Table 2. Band gap of some solids
Material	$E_g$ (eV)
LaOCuS	3.1
LiCu₃TiTe₄	1.34
Cu₆Ge₆O₂₄H₁₂	3.76
Ba₃Sc₂Cu₂S₂O₅	3.27